CeRh
Band gap: 0 eV

CeNiAsO
Band gap: 0 eV